How wide is the bandgap in Na₂ZnGe₂Se₆? It's 2.36 eV. NaAg₂ is a metal, with no bandgap. Take the bandgap of Na₂Ta₄O₁₁ to be approximately 4.3 eV. Sodium metaniobate is a wide-gap material. Its bandgap is about 3.4 eV. NaInS1.5Se0.5 has a wider bandgap (2.89 eV) than NaInSnS₄ (2.4 eV).